| Crystal | Eg (eV) |
|---|---|
| bismuth cobaltite | 1.7 |
| Bi2Pt | 0 |
| Bi2O2NCN | 1.8 |
| BiPO4 (P21/c) | 3.85 |